| Compound | E_g (eV) |
|---|---|
| ZnCr₂Se₄ | 1.28 |
| EuCdGeSe₄ | 2.25 |
| Eu₃Ag₂Ge₂Se₈ | 2.0 |
| Ba₄SiSb₂Se₁₁ | 1.43 |
| titanium(IV) selenide (TiSe₂) | 0.08 |
| K₂Ag₂GeSe₄ | 2.0 |